LiH3(SeO3)2 has a bandgap of 4.9 eV.

Consider terbium tantalate, which has a bandgap of approximately 4.0 eV.

The accepted value for the bandgap of silver(I) molybdate (Ag2MoO4) is 3.38 eV.

$E_g$(Nb8Cu2O21) = 1.65 eV.

The bandgap of Zn0.76Ga0.24N0.24O0.76 is about 2.83 eV.

With a bandgap of around 5.4 eV, thulium(III) oxide is an insulator.